Consider CsZnGdTe3, which has a band gap of 2.12 eV. Cd0.877Zn0.123Te is a semiconductor with a band gap of 1.58 eV. Take the band gap of lithium zinc arsenide (LiZnAs) to be 1.51 eV. It takes approximately 2.5 eV to lift an electron across the band gap of Li2ZnGeSe4.